Consider Lu₂SiO₅, which has a bandgap of 6.6 eV.

What is the bandgap of Ho₄O₄Se₃? It is 1.34 eV.

How wide is the bandgap in Fe₂Mo₃O₈? It's around 1.0 eV.

BaZr0.999Bi0.001O3 has a 4.9 eV bandgap.

Y₂Ir₂O₇ has a 0.4 eV bandgap.

Ca₂Os₂O₇ ($E_g$ = 0.24 eV) is a narrow-gap material.